Some typical values of the gap are 2.8 eV for zinc nitride fluoride (Zn2NF), 2.2 eV for argentic fluoride, 2.53 eV for LaFS0.81Se0.19 and 7.0 eV for zinc(II) fluoride (ZnF2).